SrCrO4
Band gap: 2.44 eV

SrAlSiH
Band gap: 0.63 eV

Sr3.00N0.92O0.060Sb1.00
Band gap: 1.15 eV

SrO
Band gap: 5.8 eV

Sr(ZnN)2
Band gap: 1.6 eV

Sr(SbO3)2
Band gap: 5.0 eV

SrZnSiSe4
Band gap: 1.93 eV

Sr2ScO3CuSe
Band gap: 2.95 eV

Rh4Sn13Sr3
Band gap: 0 eV

Pr0.5Sr0.5MnO3
Band gap: 0.3 eV